Experimental results

Experiments find that CeAlPt (Pnma) has a unit cell of a = 7.205 Å, b = 4.471 Å, c = 7.78 Å, 20.89 Å³ per atom.